Measured properties

- Mo (Im-3m, film): Specific resistance (area times resistance) of one W(001)/Mo(001) interface, from a transport-model fit to the measured in-plane resistivity of epitaxial superlattices with bilayer periods from 50 to 1.7 nm: value (experimental) 2.6 1e-16 Ohm m2